The forbidden gap in EuC4O4 amounts to 2.64 eV. V8C7 has no forbidden gap: it is a metal. C4H19Cs19Hg7N4Se19 is known to have a forbidden gap of 2.1 eV. C2RhU2 is metallic, so its forbidden gap is 0 eV. C10H8 has a forbidden gap of approximately 5.0 eV. BC2N exhibits a forbidden gap of 2.0 eV. What is the forbidden gap of Bi2O2NCN? It is 1.8 eV. What is the forbidden gap of SiC (α)? It is around 3.0 eV. With a forbidden gap of approximately 2.2 eV, Al5C3N is a semiconductor. CuH3C4IN is known to have a forbidden gap of approximately 2.28 eV.